For Fe3Se4, the band gap is zero.

CdCr2Se4 ($E_g$ = 1.3 eV) is a semiconductor.

SrCdGeSe4 possesses a band gap of about 1.9 eV.

CaSe is known to have a band gap of about 3.85 eV.

For In2Mo15Se19, the band gap is zero.

Consider RbHgSbSe3, which has a band gap of 1.75 eV.